Nb3O7F is a wide-gap material. Its gap is 3.39 eV. What is the gap of cerium(IV) oxide? It is approximately 3.2 eV. The gap in BiCuSO amounts to around 1.07 eV. The valence and conduction bands of distrontium cuprate (Sr2CuO3) are separated by 1.5 eV. Silver chromite has a gap of approximately 1.68 eV. Consider magnesium molybdate (MgMoO4), which has a gap of 4.97 eV. What is the gap of tantalum dioxyfluoride? It is approximately 4.1 eV. For holmium vanadate (HoVO4), the gap is about 3.79 eV. Another example is TiO2 (rutile), with a gap of around 3.0 eV. Caesium triborate exhibits a gap of approximately 7.42 eV.